{"formula": "CsVF6 (R-3, powder)", "source": "lab-measured", "unit cell": "a = 7.8 Å"}
{"formula": "HgI (I4/mmm)", "source": "lab-measured", "unit cell": "a = 4.94 Å, c = 11.63 Å"}
{"formula": "SmCrO4 (I41/amd)", "source": "lab-measured", "unit cell": "a = 7.251 Å, c = 6.356 Å, 13.92 Å³ per atom"}
{"formula": "Cr2NiS4 (C2/m, powder, 286 K)", "source": "lab-measured", "unit cell": "c = 5.895 Å"}
{"formula": "Mn2CrSbO6 (P21/c, powder, 300 K)", "source": "lab-measured", "unit cell": "a = 5.218 Å, b = 5.371 Å"}
{"formula": "Y2Mo4O15 (P21/c, 293 K)", "source": "lab-measured", "unit cell": "15.79 Å³ per atom"}
{"formula": "Ti3TlN (Pm-3m, powder)", "source": "lab-measured", "unit cell": "a = 4.191 Å"}
{"formula": "Sr3MgSi2O8 (P21/c)", "source": "lab-measured", "unit cell": "12.78 Å³ per atom"}
{"formula": "Ba3Al2Si3O12 (Ia-3d)", "source": "lab-measured", "unit cell": "a = 12.33 Å, 11.72 Å³ per atom"}
{"formula": "Na4Li5B3O9 (C2/c)", "source": "lab-measured", "unit cell": "10.00 Å³ per atom"}
{"formula": "MnH14C6N2Cl2O4 (P21, 293 K)", "source": "lab-measured", "unit cell": "10.40 Å³ per atom"}
{"formula": "C10H18N8NiO2 (P-1, 100 K)", "source": "lab-measured", "unit cell": "a = 6.707 Å, b = 6.752 Å, c = 7.88 Å"}